Cu3TaSe4 is a semiconductor. Its bandgap is 2.35 eV.

For Ta7Fe3B8, the bandgap is zero.

NiTa2 is a metal, with no bandgap.

With a bandgap of 4.7 eV, Sr2YTaO6 is a wide-gap material.

For LiNb0.25Ta0.75O3, the bandgap is about 4.18 eV.

The accepted value for the bandgap of Na2Ta4O11 is 4.3 eV.